Table 2. Band-gap energy of some solids
Material	E_g (eV)
Cu2GeS2.4Se0.6	1.57
K4GeSe4	2.46
CdGeAs2	0.53
Li2Mg2Ge2S6	3.18
CeNiGe3	0
UPt2Ge2	0
Ge5Ir3La2	0
CuAlGeSe4	2.25
GeSe2	2.5
Mo3Ge	0